The valence and conduction bands of CuAlBr₂Cl₂ are separated by approximately 4.39 eV. Ba₃Sc₂Cu₂Se₂O₅ (E_g = 3.09 eV) is a wide-gap material.